Gadolinium fluorosulfide is known to have a forbidden gap of 2.53 eV.

E_g(Cu(NCS)2) = 1.3 eV.

Cerium monosulfide is a metal, with no forbidden gap.

E_g(Na2Ga2GeS6) = 3.29 eV.

Li2EuGeS4 has a forbidden gap of 2.54 eV.

InCuSeS has a forbidden gap of about 1.2 eV.